Band gap
- FePS: 0.25 eV
- FeGa2.634Al0.366: 0.4 eV
- copper iron disulfide: 0.53 eV
- ferric titanate (Fe2TiO5): 2.2 eV
- copper(I) ferrite (CuFeO2): 1.5 eV
- holmium orthoferrite: 2.07 eV
- Ba2FeSbS5: 0.95 eV
- iron ditelluride: 0.92 eV
- LaBiFe2O6: 2.17 eV
- PbFe0.5Nb0.5O3: 2.67 eV